The energy gap is 6.0 eV for lanthana (La2O3) and 2.62 eV for Bi0.6Dy0.4VO4.